## C7H7NO2 (P21, 150 K)
Measured results
unit cell: 9.82 Å³ per atom

## OsPt3 (Fm-3m)
Measured results
unit cell: a = 3.895 Å

## Fe3C (Pnma, 40 K)
Measured results
unit cell: a = 5.085 Å, b = 6.737 Å, c = 4.514 Å, 9.66 Å³ per atom

## Sn0.836Pd2.912Ag0.252 (Pm-3m)
Measured results
unit cell: a = 3.982 Å

## Mn0.75Co0.25PS3 (C2/m)
Measured results
unit cell: a = 6.02 Å, b = 10.462 Å, c = 6.761 Å

## ZnH12C3S4N6O4 (Pca21)
Measured results
unit cell: a = 11.062 Å, b = 7.726 Å, c = 15.558 Å, 11.08 Å³ per atom

## SrNi12B6 (R-3m)
Measured results
unit cell: a = 9.59 Å, c = 7.455 Å, 10.42 Å³ per atom

## LaGaO3 (Pnma, 295 K)
Measured results
unit cell: b = 7.774 Å

## FeB2Mo2 (P4/mbm)
Measured results
unit cell: a = 5.807 Å, c = 3.142 Å, 10.60 Å³ per atom

## C4H4NO2 (P-1, 120 K)
Measured results
unit cell: 9.76 Å³ per atom

## DyNi2B2C (I4/mmm)
Measured results
unit cell: a = 3.542 Å, c = 10.501 Å

## FeV2Se4 (C2/m)
Measured results
unit cell: c = 6.189 Å

## CeNi3 (P63/mmc)
Measured results
unit cell: a = 4.961 Å, c = 16.522 Å, 14.67 Å³ per atom

## Ti2Cu3 (I4/mmm)
Measured results
unit cell: a = 3.14 Å, c = 13.962 Å, 13.77 Å³ per atom

## DyNiIn0.6Sn0.4 (P-62m)
Measured results
unit cell: a = 7.44 Å, c = 3.761 Å

## Li2U3P2O15 (I41/amd)
Measured results
unit cell: a = 7.111 Å, c = 25.041 Å, 14.39 Å³ per atom

## Bi0.5Sb1.5Te3 (R-3m, rhombohedral Bi2Te3-type (tetradymite), hexagonal setting, 300 K)
Measured results
unit cell: a = 4.301 Å, c = 30.501 Å

## GaS (R-3m, 3-layer polytype, powder)
Measured results
unit cell: a = 3.605 Å, c = 23.45 Å

## Na2Al2As3 (P21/c)
Measured results
unit cell: a = 13.114 Å, b = 6.71 Å, c = 14.448 Å

## SrTiCu4P4O17 (P4212, 296 K)
Measured results
unit cell: a = 9.518 Å, c = 7.009 Å, 11.76 Å³ per atom

## Ba3NiSb2O9 (Fm-3m, powder, 3C cubic perovskite)
Measured results
unit cell: a = 8.155 Å

## Ti0.4V0.4Nb0.4Ta0.4Zr0.4FeC (P63/mmc, 211 MAX phase, hexagonal)
Measured results
unit cell: a = 3.095 Å, c = 13.64 Å

## CsBiF6 (R-3)
Measured results
unit cell: a = 7.93 Å, c = 8.274 Å, 18.78 Å³ per atom

## K2Sn(AsS3)2 (P-3)
Measured results
unit cell: a = 6.717 Å, c = 7.204 Å